Measured properties

- Mo (Im-3m, film, body-centred cubic, 295 K): resistivity (lab-measured) 5.2 μΩ cm
- BaNiS2 (P4/nmm, tetragonal layered, edge-sharing NiS5 pyramids, in the basal plane, 300 K): resistivity (lab-measured) 200 μΩ cm
- Co2MnGa (Fm-3m, L2_1 full Heusler, 300 K): resistivity (lab-measured) 80 μΩ cm
- CoCrNi (Fm-3m, 300 K): resistivity (lab-measured) 102 μΩ cm